KCl is characterized by a band gap of around 8.5 eV. Take the band gap of K3Cu3Th2S7 to be approximately 2.49 eV. Take the band gap of K2TeI6 to be about 1.38 eV. The band gap of K2Cr3As3 is 0 eV, as it is metallic.